Measured properties

## Co (P63/mmc, 298.15 K)
Measured results
heat capacity: 24.8 J/(mol K)

## ZrF4 (C2/c, 298.15 K)
Measured results
heat capacity: 103.7 J/(mol K)

## SnS (Pnma, 298.15 K)
Measured results
heat capacity: 49.3 J/(mol K)

## LiBr (Fm-3m, 300 K)
Measured results
heat capacity: 48.9 J/(mol K)